MnNb3S6 has a gap of 0 eV. It is a metal.

Nb3Pt has a gap of 0 eV. It is a metal.

Nb3Se4 is a metallic conductor, and has no gap.

How wide is the gap in NbCu3Se4? It's approximately 2.14 eV.